Table 1. Band gap of some solids
Material	E_g (eV)
cadmium(II) telluride (CdTe)	1.48
Cu0.2Ag0.8InTe2	0.93